Table 4. Bandgap of some solids
Material	Eg (eV)
thulium sesquioxide	5.4
thulium chromite	3.29
TmNiSb	0.26
TmIn3	0